When YRh3C0.444 (Pm-3m) is measured, the unit cell is a = 4.085 Å. When BaYb2CuO5 (Pnma) is measured, the unit cell is a = 12.065 Å, b = 5.615 Å, c = 7.057 Å, 13.28 Å³ per atom. When K2MgH12S2O14 (P21/c) is measured, the unit cell is 10.56 Å³ per atom. When KOsF6 (R-3, powder) is measured, the unit cell is a = 7.486 Å.